Measured properties

composition	direction of the moments (measured)
Co2Si2Yb (I4/mmm, of the Yb moments, at 0.43 K, by neutron diffraction, on a powder, for Yb)	along [110]
CaMn2Bi2 (P-3m1, by neutron diffraction)	in the basal plane
TbNi2B2C (I4/mmm, of the Tb moments, at 1.7 K, by neutron diffraction, on a powder, for Tb)	along a
GdMnO3 (Pnma, of the Gd moments, with a smaller component perpendicular to it, at 1.6 K, by resonant magnetic x-ray scattering, on a single crystal, for Gd)	along the 7.4 Å axis
EuRh2As2 (I4/mmm, of the Eu moments, by magnetic susceptibility, on a single crystal, for Eu)	in the basal plane
EuCuAs (P63/mmc, of the Eu moments, the moments forming a planar helix, at 2 K, by spherical neutron polarimetry, on a single crystal, for Eu)	in the basal plane
HoSi2Ru2 (I4/mmm, of the Ho moments, at 3 K, by neutron diffraction, on a single crystal, for Ho)	along c
Fe7S8 (C2/c, at 11 K, by neutron diffraction)	at 29° to the layers of iron
Mn3Sb (Pm-3m, in a triangular pattern, by neutron diffraction)	in the (111) plane
CaMn7O12 (R-3, in a helix)	in the basal plane
EuIrAl4Si2 (P4/mmm, at 1.8 K, from magnetisation curves, on a single crystal)	along c
Ni(SbO3)2 (P42/mnm)	along [110]